Table 3. Band gap of some solids
Material	$E_g$ (eV)
CaSnO3	4.4
Bi12SiO20	3.25
BaBi4Ti4O15	3.3
K2Ti6O13	3.5
CaTaO2N	2.4
Ga4B2O9	4.46
Al2O3 (sapphire)	9.0
LaGdCuO4	1.8
RbMoO3(IO3)	3.1
Rb2HC3N3O3	4.96